The band gap is 2.5 eV for Al₄SiC₄, 3.9 eV for SrMg₃SiN₄, 0.75 eV for Mg2Ge0.6Si0.4, 1.87 eV for Ag₂PbSiS₄, 0 eV for NdPt₃Si, 0.78 eV for Mg₂Si, 3.33 eV for AgLaSiS₄ (P21/c), 7.0 eV for Sr₂MgSi₂O₇, 4.35 eV for Si₃(BiO₃)₄ and 0 eV for Ti₅Si₃.